Measured properties

Zr0.95Cd0.05O2 (P42/nmc, nanostructure, 295 K) | experimental | unit cell a = 3.598 Å, c = 5.191 Å